Table 3. Band gap of some solids
Material	Eg (eV)
Cu4SnS4	0.92
K2ZnS2	3.9
Gd2S3	2.55
BiS2	1.1
AgBi(PS3)2	1.7
ZnPS3	3.4
Pu3S4	0.5
CuPb13Sb7S24	1.44
CrSBr	1.5
CdGa2S2Se2	2.67